Experimental results

compound & method & quadrupole splitting [mm/s] \\
\hline
FeAsS (P21/c, of the main doublet, with 82% of the area, by Mössbauer spectroscopy, on a natural mineral, for Fe) & experiment & 1.1 \\
LiFeP (P4/nmm, at room temperature, by Mössbauer spectroscopy, on a powder, for Fe) & experiment & 0.1 \\
SnS (Pnma, at 80 K, by Mössbauer spectroscopy, for Sn) & experiment & 0.91 \\
Na3AuS2 (R-3c, at 4.2 K, by Mössbauer spectroscopy, for Au) & experiment & 7.7 \\
FeS2 (Pa-3, at 298 K, by Mössbauer spectroscopy, on a powder, for Fe) & experiment & 0.61 \\